Some typical values of the energy gap are 1.53 eV for Zn3Ga2Te6 and 0 eV for Ni3ZnN.